Sr0.98Ba0.02SnO3 is a wide-gap material whose gap is 3.97 eV. The gap in BaSnO₃ amounts to 3.1 eV. The accepted value for the gap of BaNb₂P₂O₁₁ is around 3.55 eV. Ba₂In₂O₅ is characterized by a gap of about 2.94 eV. For NbB₂, the gap is zero. HoB₁₂ is metallic, so its gap is 0 eV. $E_g$(LiAlB₁₄) = 1.82 eV. The accepted value for the gap of B (β-rhombohedral) is 1.56 eV. CaB₆'s gap is 1.0 eV. CsB₃O₅ is known to have a gap of 7.42 eV.